ScRuSi is a metallic conductor, and has no bandgap. With a bandgap of approximately 1.65 eV, CuBaSiTe3 is a semiconductor. Consider Cu1.97Zn0.98Ge0.09Si0.93Se4, which has a bandgap of 2.04 eV. What is the bandgap of NiSi? It has none, as it is a metal. Going from ReSi1.75 to Ca2MgSi2O7, the bandgap rises from 0.15 eV to 7.0 eV. Sr2SiS4 is characterized by a bandgap of approximately 4.35 eV. What is the bandgap of CeCu2Si2? It has none, as it is a metal. For Cd4SiSe6, the bandgap is around 1.95 eV. For ZrSiS, the bandgap is zero.